{"formula": "PrGa2 (P6/mmm)", "source": "measured", "unit cell": "a = 4.28 Å, c = 4.286 Å, 22.66 Å³ per atom"}
{"formula": "Sb2Pd5 (P63cm)", "source": "measured", "unit cell": "a = 7.606 Å, c = 13.863 Å, 16.54 Å³ per atom"}
{"formula": "C7H9ClNO (P-1, 200 K)", "source": "measured", "unit cell": "9.64 Å³ per atom"}
{"formula": "ScFe4P2 (P42/mnm)", "source": "measured", "unit cell": "c = 3.622 Å"}
{"formula": "K2Li4UO6 (P-3m1)", "source": "measured", "unit cell": "a = 6.193 Å, c = 5.338 Å, 13.64 Å³ per atom"}
{"formula": "Na4CoO3 (P1)", "source": "measured", "unit cell": "14.75 Å³ per atom"}
{"formula": "Ta4Pd3Te16 (C2/m, monoclinic layered, I2/m setting, 111 K)", "source": "measured", "unit cell": "a = 17.687 Å, b = 3.735 Å, c = 19.51 Å"}
{"formula": "UO3 (Pm-3m)", "source": "measured", "unit cell": "a = 4.165 Å, 18.06 Å³ per atom"}
{"formula": "NaNdTe2 (R-3m, powder, alpha-NaFeO2 type, rhombohedral, 300 K)", "source": "measured", "unit cell": "a = 4.51 Å, c = 22.459 Å"}
{"formula": "SbCrS3 (Pnma)", "source": "measured", "unit cell": "a = 8.665 Å, b = 3.619 Å, c = 12.872 Å"}
{"formula": "NbAs2 (C2/m, powder, monoclinic C12/m1)", "source": "measured", "unit cell": "a = 9.356 Å, c = 7.797 Å"}
{"formula": "Zn0.99Rh0.01O (P63mc, nanostructure)", "source": "measured", "unit cell": "c = 5.208 Å"}